What is the bandgap of Bi2Te2Se? It is 0.3 eV. The bandgap of copper indium telluride (CuInTe2) is around 0.95 eV. Another example is NaSbTe2, with a bandgap of 0.47 eV. What is the bandgap of Ga2SeTe2? It is 1.27 eV.